Gap
- CaCuO₂: 1.5 eV
- BiCuSeO: 0.8 eV
- KZrCuSe₃: 0.9 eV
- Cu1.95Zn1.1Sn0.96Se4: 1.01 eV
- Cu₃HoS₃: 1.65 eV
- NaHfCuS₃: 1.5 eV